The forbidden gap is 4.91 eV for rubidium hydride, 3.1 eV for Ba1.8H2.6I, 8.0 eV for benzene (C6H6), 5.8 eV for hafnium(IV) oxide, 2.17 eV for BaHfN2 and 0 eV for Pd2HfAl.